Bandgap
- Sr2CeIrO6: 0.3 eV
- ZrIr2: 0 eV
- sodium iridate (Na2IrO3): 0.42 eV
- IrSiY: 0 eV